The accepted value for the gap of Sr3Ge2O4Se3 is around 2.96 eV.

Cu0.635Ga0.62Ge0.375S2 has a gap of approximately 2.29 eV.